## TbClO (P4/nmm, powder, 293 K)
Measured results
unit cell: a = 3.928 Å, c = 6.656 Å

## PrMnSi (P4/nmm)
Measured results
unit cell: a = 4.124 Å